| Compound | Band gap (eV) |
|---|---|
| MoBe12 | 0 |
| Ni4Mo | 0 |